What is the band gap of Ni3Sn? It has none, as it is a metal.

CaNi2As2 is a metal (Eg = 0 eV).

For zirconium nickel stannide, Eg = 0.46 eV.

K(NiSe)2 is metallic, so its band gap is 0 eV.